Experimental results

[experimental] K2PdP2 (Cmcm): unit cell = a = 6.355 Å